| Material | Band gap (eV) |
|---|---|
| NiTi | 0 |
| CeNi9Si4 | 0 |
| NiPSe3 | 1.2 |
| HoNi0.92Sb | 0.15 |
| Ni | 0 |
| Ni3N | 0 |